Experimental results

## Ba2CoO2Cu2S2 (I4/mmm, powder, 298 K)
Measured results
unit cell: a = 4.064 Å, c = 18.887 Å

## TbCo2Ge2 (I4/mmm)
Measured results
unit cell: a = 3.979 Å, c = 10.103 Å, 16.00 Å³ per atom

## Co3O4 (Fd-3m, powder, cubic spinel)
Measured results
unit cell: a = 8.084 Å

## ScCuGe (P-62m, powder)
Measured results
unit cell: c = 3.972 Å

## C18H18N8Pd (P-1, 293 K)
Measured results
unit cell: 9.71 Å³ per atom

## SmRh6Ge4 (P-6m2)
Measured results
unit cell: c = 3.823 Å

## Er1.82Ni21B6 (Fm-3m)
Measured results
unit cell: a = 10.652 Å

## LaPt2 (Fd-3m)
Measured results
unit cell: a = 7.755 Å

## RbNa7(CoO3)2 (C2/m)
Measured results
unit cell: a = 10.847 Å, b = 4.376 Å, c = 10.72 Å

## CaIrO3 (Cmcm, 2 K)
Measured results
unit cell: a = 3.135 Å, b = 9.876 Å, c = 7.295 Å, 11.29 Å³ per atom

## U4Te3O4 (I4/mmm)
Measured results
unit cell: a = 4.01 Å, c = 27.54 Å

## SiO2 (P3221)
Measured results
unit cell: a = 4.91 Å, c = 5.4 Å, 12.53 Å³ per atom

## C10H11NO2 (P21, 293 K)
Measured results
unit cell: 9.42 Å³ per atom

## H7C6N3 (P21/c, 293 K)
Measured results
unit cell: 10.56 Å³ per atom

## TbMgNi2Co2 (F-43m, 295 K)
Measured results
unit cell: a = 7.06 Å

## C2H2N2S2 (Pbca, 296 K)
Measured results
unit cell: b = 13.075 Å

## KBi(WO4)2 (C2/c, 300 K)
Measured results
unit cell: a = 10.817 Å, b = 10.561 Å, c = 7.604 Å

## Ga2Te3 (F-43m, powder, cubic zinc blende with disordered cation vacancies)
Measured results
unit cell: a = 5.903 Å

## Sc3Si3Ni2 (Cmcm)
Measured results
unit cell: a = 3.981 Å, b = 9.688 Å, c = 13.111 Å, 15.80 Å³ per atom

## TbRh6Ge4 (P-6m2)
Measured results
unit cell: a = 7.127 Å

## RbBe2BO3F2 (C2)
Measured results
unit cell: 12.54 Å³ per atom

## Li2AlPt (F-43m)
Measured results
unit cell: a = 5.996 Å, 13.47 Å³ per atom

## MgCdH4N4O10 (C2/c)
Measured results
unit cell: 11.95 Å³ per atom

## C6H2MgO4 (P-1, 293 K)
Measured results
unit cell: 9.72 Å³ per atom

## LaSb3Pd (Pbcm, 298 K)
Measured results
unit cell: a = 12.921 Å, b = 6.345 Å, c = 12.503 Å, 25.63 Å³ per atom

## Ba2MnUO6 (Fm-3m)
Measured results
unit cell: a = 8.52 Å

## AlH19C6N2 (P21/c, 173 K)
Measured results
unit cell: 8.76 Å³ per atom

## LaLuO3 (Ia-3, film)
Measured results
unit cell: a = 10.86 Å

## Al1.96Cr0.04W3O12 (Pbcn)
Measured results
unit cell: a = 12.594 Å, b = 9.056 Å, c = 9.136 Å

## C (P63/mmc, monolayer, graphene)
Measured results
unit cell: a = 2.46 Å

## RbPHO3F (P21/c)
Measured results
unit cell: 15.12 Å³ per atom

## Sr2ZnTeO6 (C2/m, powder)
Measured results
unit cell: b = 5.62 Å